{"formula": "GeS (Pnma, orthorhombic layered, black-phosphorus type, 300 K): dE/dP of E2 direct transition, linear fit", "source": "measured", "value [meV/kbar]": -8.3}
{"formula": "GeS (Pnma, orthorhombic layered, black-phosphorus type): absorption edge, armchair polarization (E1)", "source": "measured", "value [meV/kbar]": -6}
{"formula": "WSe2 (P63/mmc): Hydrostatic pressure coefficient of the B exciton, the higher direct transition at K from the split-off valence band (not the indirect fundamental gap), of bulk 2H-WSe2 at room temperature, below 20 kbar; positive means the transition energy rises under compression", "source": "measured", "value [meV/kbar]": 5}
{"formula": "CsI (Pm-3m, 9 K): Pressure coefficient dE/dP of the lowest exciton (A, iodine 5p valence band to the s-like conduction band) at 9 K, 0-7 kbar hydrostatic; the bare slope with repulsion by the d-like excitons removed by a three-level fit to the measured peaks; positive means the energy rises with pressure", "source": "measured", "value [meV/kbar]": 18}
{"formula": "GaAs (F-43m): linear pressure coefficient of the gap, earlier experiment", "source": "measured", "value [meV/kbar]": 11}
{"formula": "CdTe (F-43m): Linear hydrostatic pressure coefficient of the direct band gap, dE/dP at zero pressure, from the acceptor-bound-exciton photoluminescence line: the linear term of a nonlinear fit over 0-32 kbar at 5 and 15 K (positive: the gap widens under pressure)", "source": "measured", "value [meV/kbar]": 7.6}